The band gap of PdGa5 is 0 eV, as it is metallic.

Another example is Ga2.5As1.5Se1.5, with a band gap of around 1.6 eV.

In0.82Ga0.18As possesses a band gap of 0.54 eV.

The conduction band of Ga0.877In0.123As0.112Sb0.888 lies approximately 0.58 eV above its valence band.

Chromium gallium carbide has a band gap of 0 eV. It is a metal.

With a band gap of approximately 3.26 eV, RbGaGeS4 is a wide-gap material.